The bandgap of barium manganese arsenide (BaMn₂As₂) is approximately 0.86 eV.

Ba₂InSbSe₅ is a semiconductor. Its bandgap is 1.92 eV.

Ba3Sc1.5In0.5O5Cu2S2 is a semiconductor with a bandgap of around 2.8 eV.

Li₂BaSnSe₄ is known to have a bandgap of around 2.18 eV.

Ba0.999Eu0.001ClI exhibits a bandgap of about 6.26 eV.

The bandgap in Cu₂BaSnSeS₃ amounts to around 1.8 eV.

Eg(barium titanium sulfide) = 0.3 eV.

What is the bandgap of BaPd₂As₂? It has none, as it is a metal.

Elemental barium (Ba) has a bandgap of 0 eV. It is a metal.

Take the bandgap of barium divanadate to be 3.09 eV.